By experiment, one obtains for Ni (Fm-3m, (111) face) a work function of 5.27 eV.
By experiment, one obtains for Ga1.98Si0.02O3 (C2/m, doped, (010) face, monoclinic beta) a work function of 3.45 eV.
By experiment, one obtains for SrB6 (Pm-3m, polycrystal) a work function of 2.845 eV.
By experiment, one obtains for Zn (P63/mmc, (0001) face) a work function of 4.4 eV.
Measurements on Ir (Fm-3m, surface, (111) face, fcc) yield a work function of 5.76 eV.
Measurements on ZrS0.8Se1.2 (P-3m1, (001) face) yield a work function of 5.36 eV.
By experiment, one obtains for Cu3BiS3 (P212121, film) a work function of 4.79 eV.
By experiment, one obtains for La0.4Sr0.6B6 (Pm-3m) a work function of 2.585 eV.